Band gap
- Nb₂SnO₆: 2.3 eV
- La₂Au₃Sn₆: 0 eV